Experimental results

Ag7AsS6 (P213, by electromotive force measurements) | measured | formation enthalpy -201 kJ/mol
MgCr2O4 (Fd-3m, 298.15 K) | measured | formation enthalpy -1780 kJ/mol
Yb2Pb (Pnma, 300 K) | measured | formation enthalpy -201 kJ/mol
NiC2O4 (P21/c) | measured | formation enthalpy -857 kJ/mol
AgF (Fm-3m) | measured | formation enthalpy -206 kJ/mol
YbCl3 (C2/m, powder) | measured | formation enthalpy -960 kJ/mol
La2Sb (I4/mmm, 300 K) | measured | formation enthalpy -294 kJ/mol
PaBr4 (I41/amd, 298 K) | measured | formation enthalpy -827 kJ/mol